With a bandgap of 0.1 eV, CeRu4As12 is a narrow-gap material.

B4Ru4Y has a bandgap of 0 eV. It is a metal.

For BaRu2As2, the bandgap is zero.

The bandgap of Al2Ru is around 0.3 eV.